Experiment gives K2Ni(SeO3)2 (R-3m) a unit cell of a = 5.487 Å, c = 18.472 Å. Experiment gives PoCl2 (Pmmm) a unit cell of a = 3.66 Å, b = 4.34 Å, c = 4.49 Å, 23.77 Å³ per atom. Experiments find that Li6GdB3O9 (P21/c) has a unit cell of 10.13 Å³ per atom. Experiment gives PbSe0.94S0.06 (Fm-3m) a unit cell of a = 6.127 Å. Experiments find that Eu2SiO4 (P21/c) has a unit cell of b = 7.095 Å. Experiment gives YCI (C2/m) a unit cell of a = 7.174 Å, b = 3.866 Å, c = 10.412 Å. Experiment gives H7C5NO (P21/c, 103 K) a unit cell of 8.76 Å³ per atom. Experiment gives CoS2 (Pa-3, powder, pyrite) a unit cell of a = 5.529 Å. Experiments find that Cs2In6Ge3Te14 (P-3m1, 293 K) has a unit cell of a = 8.54 Å, c = 14.677 Å, 37.08 Å³ per atom. Experiment gives ZrGe2 (Cmcm) a unit cell of a = 3.789 Å, b = 14.975 Å, c = 3.761 Å. Experiments find that ZnH20S2N2O14 (P21/c) has a unit cell of 9.57 Å³ per atom. Experiments find that Te3Cl2 (P21/c) has a unit cell of a = 7.039 Å. Experiments find that U6Ni (I4/mcm) has a unit cell of a = 10.37 Å, c = 5.21 Å, 20.01 Å³ per atom. Experiments find that Ag2MnInF7 (Imma) has a unit cell of a = 7.675 Å, b = 10.856 Å, c = 7.864 Å. Experiment gives VAs2 (C2/m) a unit cell of c = 7.481 Å. Experiment gives Gd0.6Sm0.4Mn2Ge2 (I4/mmm, 295 K) a unit cell of a = 4.043 Å, c = 10.884 Å. Experiment gives Co2MnSn (Fm-3m, powder) a unit cell of a = 6.003 Å. Experiments find that CaV3O7 (Pnma, 112 K) has a unit cell of a = 10.409 Å, b = 10.372 Å, c = 5.288 Å, 12.98 Å³ per atom. Experiments find that GdVO4 (I41/amd, 293 K) has a unit cell of a = 7.223 Å, c = 6.374 Å, 13.86 Å³ per atom. Experiment gives Ba2HoNbO6 (Fm-3m, polycrystal) a unit cell of a = 8.439 Å. Experiment gives Co4H6Se4O15 (P21, 293 K) a unit cell of 11.14 Å³ per atom. Experiment gives Fe2.56Al0.26O4 (Fd-3m) a unit cell of a = 8.348 Å. Experiment gives AgVO3 (C2/c, nanostructure) a unit cell of a = 10.43 Å, b = 9.91 Å, c = 5.51 Å. Experiment gives Ce(GeRu)2 (I4/mmm, polycrystal) a unit cell of a = 4.269 Å, c = 10.048 Å. Experiments find that Ti4Ir2O (Fd-3m, powder, 298 K) has a unit cell of a = 11.629 Å. Experiment gives Al3Sc0.77Hf0.23 (Pm-3m) a unit cell of a = 4.091 Å. Experiment gives HgSe (F-43m, powder) a unit cell of a = 6.084 Å. Experiments find that Ge0.4Sn0.6Bi2Te4 (R-3m, 300 K) has a unit cell of a = 4.369 Å, c = 41.396 Å. Experiment gives LiIO4 (P21/c) a unit cell of 14.40 Å³ per atom. Experiments find that LaB3O6 (C2/c) has a unit cell of 10.60 Å³ per atom. Experiments find that Cs2O (R-3m) has a unit cell of a = 4.256 Å, c = 18.99 Å, 33.10 Å³ per atom. Experiments find that LiC5O4N4H7 (P1, 293 K) has a unit cell of 9.40 Å³ per atom.